Measured properties

By experiment, one obtains for Ba3FeS5 (Pnma) a unit cell of a = 12.405 Å, b = 9.516 Å, c = 8.521 Å, 27.94 Å³ per atom.